By experiment, one obtains for LiNiPO4 (Pnma, 295 K) an elastic constant C23 of 54 GPa.
Measurements on C6H6 (Pbca, 250 K) yield an elastic constant C23 of 3.5 GPa.
Measurements on In4Se3 (Pnnm) yield an elastic constant C23 of 30 GPa.
Measurements on CsP(HO2)2 (P21/m) yield an elastic constant C23 of 14 GPa.